Measured properties

Researchers measured TiC0.5N0.5 (Fm-3m, 298 K) and found that its unit cell is a = 4.283 Å.
When TiV6Sn6 (P6/mmm, 295 K) is measured, the unit cell is a = 5.445 Å, c = 9.192 Å.
When Zn8Cu5 (I-43m) is measured, the unit cell is a = 8.878 Å, 13.46 Å³ per atom.
Researchers measured TmAu (Pm-3m) and found that its unit cell is a = 3.516 Å, 21.73 Å³ per atom.
Researchers measured ScRh3 (Pm-3m, polycrystal) and found that its unit cell is a = 3.903 Å.
Researchers measured LaH2 (Fm-3m, powder) and found that its unit cell is a = 5.669 Å.
Researchers measured LiMg2Tl (Fm-3m) and found that its unit cell is a = 6.837 Å, 19.97 Å³ per atom.
Researchers measured K2CrTi(PO4)3 (P213, powder, cubic langbeinite, 300 K) and found that its unit cell is a = 9.796 Å.
Researchers measured Ta3.91Hf1.01Nb0.03Ti0.03Zr0.02C4.62O0.11 (Fm-3m) and found that its unit cell is a = 4.483 Å.
Researchers measured ReB2 (P63/mmc) and found that its unit cell is a = 2.9 Å, c = 7.478 Å, 9.08 Å³ per atom.
Researchers measured NdB2Rh3 (P6/mmm) and found that its unit cell is a = 5.443 Å, c = 3.118 Å, 13.33 Å³ per atom.
Researchers measured RbAsO2 (Pbcm) and found that its unit cell is a = 7.297 Å, b = 7.752 Å, c = 5.411 Å.
Researchers measured C2S3 (P21/c, 293 K) and found that its unit cell is 19.62 Å³ per atom.
Researchers measured C12H30I4N2 (C2/m, 295 K) and found that its unit cell is a = 25.963 Å, b = 7.559 Å, c = 5.826 Å.
Researchers measured CuCl (F-43m) and found that its unit cell is a = 5.424 Å.
When TiCdO3 (Pnma, powder, 295 K) is measured, the unit cell is a = 5.422 Å, b = 7.62 Å, c = 5.307 Å.